Table 4. Forbidden gap of some solids
Material	E_g (eV)
K3WO3F3	4.3
BaLa4Ti4O15	3.85
Al0.2Ga1.8O3	4.79
Bi2CrO6	2.05
CH4N2O	6.18
tetravanadium heptoxide (V4O7)	0.15
AgLu(MoO4)2	3.08
C4H10N2O4	5.1
bismuth silicon oxide (Bi12SiO20)	3.25
Ho4O4Se3	1.34